Values from experiment

## ErMn6Sn6 (P6/mmm, below 92 K, by neutron diffraction, on a single crystal)
Experimental results
direction of the moments: in the basal plane